How wide is the band gap in SmSF? It's approximately 2.53 eV. SmPt2Si2 has no band gap: it is a metal. Sm4Se3O4 is a semiconductor with a band gap of approximately 1.9 eV. Take the band gap of RbSmGeSe4 to be approximately 2.2 eV. $E_g$(SmOCl) = 4.74 eV. For Eu2SiO4, the band gap is about 2.5 eV.